Table 2. Bandgap of some solids
Material	Eg (eV)
antimony sulfide bromide	2.22
Rb2SnBr5.5I0.5	2.29
CsPbBr0.9Cl2.1	2.72
Pb4SeBr6	1.6